Table 4. Band gap of some solids
Material	E_g (eV)
Zn3V2TeO10	2.96
Li2HfTeO6	3.98
NdVO4 (zircon)	3.72
GdFe2BiO6	1.8
Hg2Nb2O7	1.8
Ca12Al14O33	7.0